Table 2. Forbidden gap of some solids
Material	$E_g$ (eV)
CsHgBr₃	3.0
HoCrO₃	3.29
HoMo₆S₈	0
Ho₂S₃	2.58
HoMnO₃	1.35
HoNi0.92Sb	0.15
HoBi	0
Ba1.8H2.6I	3.1
Hg₃Te₂I₂	1.93
SbI₃	2.3